(Al0.17Ga0.83)2O3's band gap is 4.98 eV. The band gap in cadmium metatitanate amounts to 2.8 eV. For Zr2.86N3.52O0.48, the band gap is approximately 1.75 eV. The valence and conduction bands of potassium bismuthate are separated by 2.04 eV. Bi0.5Y0.5VO4 is a semiconductor with a band gap of 2.7 eV. Ca3SiO is known to have a band gap of around 0.87 eV.